It takes about 2.4 eV to lift an electron across the forbidden gap of CdTm₂S₄.

TmCrO₃ possesses a forbidden gap of approximately 3.29 eV.

What is the forbidden gap of Tm(IO₃)₃? It is 4.1 eV.

What is the forbidden gap of TmTe? It is approximately 0.3 eV.